RbAuCl4
Band gap: 2.37 eV

Au
Band gap: 0 eV

Nb3Au
Band gap: 0 eV

Au0.5Pt0.5
Band gap: 0 eV

Rb3AuP2Se8
Band gap: 2.22 eV

EuAu5
Band gap: 0 eV

EuAuSb
Band gap: 0 eV

LaBS3
Band gap: 3.18 eV

Mo5SiB2
Band gap: 0 eV

UB4
Band gap: 0 eV